| Compound | Band gap (eV) |
|---|---|
| Ba1.8H2.6I | 3.1 |
| PbSbO2I | 2.48 |
| Bi2BrIO2 | 1.86 |
| TlSn2I5 | 2.14 |
| CuI | 3.0 |
| Tl6SeI4 | 1.86 |
| Cu2I2Se6 | 1.95 |
| Cs2Sn2IBr5 | 1.71 |
| BiOBr0.625I0.375 | 1.84 |
| La2IOs2 | 0 |